Ag5IO6 (R-3c) | measured | unit cell a = 5.937 Å, c = 32.147 Å, 13.63 Å³ per atom
Ni (Fm-3m, powder) | measured | unit cell a = 3.525 Å